Laboratory data

SrTiO3 (Pm-3m, film): Out-of-plane lattice elongation (positive = longer) relative to unstressed pure SrTiO3, for an epitaxial film on LaAlO3 with up to 10% of O replaced by N; includes the response to in-plane compression by the substrate | lab-measured | value 1 %
Ba2N (R-3m, powder, 295 K): Relative volume decrease of Ba2N at its pressure-induced transition from R-3m (anti-CdCl2) to P-3m1 (anti-CdI2) at 2 GPa and room temperature (positive means shrinkage) | lab-measured | value 1.6 %
BaTe (Fm-3m): Relative volume drop of BaTe at its pressure-induced rock-salt (B1) to CsCl-type (B2) transition at 4.8 GPa (positive means the volume shrinks) | lab-measured | value 13.2 %